Measured properties

formula, source, value [A]
"MgB2 (P6/mmm, powder, 16 K): Spacing along c between a Mg plane and the adjacent B plane in the (0001) MgB2/AlB2 superlattice with one Mg plane alternating with one Al plane (n = 1, ordered MgAlB4), at 16 K; the B planes lie closer to Al than to Mg", experimental, 1.737